BaCrO₄ is characterized by an energy gap of approximately 2.63 eV.

The valence and conduction bands of CsBaAsS₄ are separated by 2.91 eV.

Another example is Ag₂BaGeS₄, with an energy gap of about 2.12 eV.

Eg(BaBi₄Ti₄O₁₅) = 3.3 eV.

Ba₂As₂Se₅ has an energy gap of approximately 1.45 eV.

BaLa₂Ti₃O₁₀ has a 3.33 eV energy gap.